What is the gap of OsSbS? It is 1.2 eV.

SrScCuS3 has a 2.24 eV gap.